Reported measurements

[experimental] BaMg(CO3)2 (R-3m, at 589 nm, along c, 298 K): refractive index = 1.519
[experimental] As2S3 (P21/c, at 671 nm, middle principal value): refractive index = 2.81
[experimental] NaI (Fm-3m, powder, at 589 nm): refractive index = 1.774
[experimental] MgSO11H14 (P212121, powder, at 589 nm, least principal value): refractive index = 1.43